The band gap of Ge12Pt4Th is 0 eV, as it is metallic.

ThIrSi is a metal, with no band gap.

ThOs3B2 is a metallic conductor, and has no band gap.

ThBe13 is metallic, so its band gap is 0 eV.

The band gap of Ni3Th7 is 0 eV, as it is metallic.

The band gap of Ba2ThS6 is approximately 2.46 eV.